Table 4. Band gap of some solids
Material	$E_g$ (eV)
Cs2SnCl4.25Br1.75	3.77
niobium(V) chloride (NbCl₅)	2.7